{"formula": "YVO4 (I41/amd, 295 K): Raman V-O stretching frequency of YVO4 after the change to scheelite (I41/a), down from 891 cm-1 in the zircon type (I41/amd)", "source": "lab-measured", "value [cm-1]": 828}
{"formula": "SiO2 (P3221): Approximate frequency of the Si-O-Ge symmetric stretching infrared band that appears when Ge replaces Si in alpha-quartz; it does not shift with Ge fraction over the crystals studied (x below 0.14)", "source": "lab-measured", "value [cm-1]": 670}